When LaSiBO5 (P31, from the absorption and Stokes shift) is measured, the Ce3+ emission energy is 3.9 eV.

Researchers measured YI3 (R-3, from the absorption and Stokes shift) and found that its Ce3+ emission energy is 2.5 eV.